| Crystal | E_g (eV) |
|---|---|
| Cd0.9716Zn0.0284Te | 1.53 |
| Cu2CdSnSe4 | 0.94 |
| CdTeO3 | 3.9 |
| Cu2CdGeSe4 | 1.2 |
| SrCdSnS4 | 2.05 |
| C2H8CdI2N4S2 | 3.83 |
| Cd0.97Be0.03Te | 1.61 |
| CdSnO3 | 3.0 |
| CdSb | 0.45 |
| Cd2Ta2O7 | 3.35 |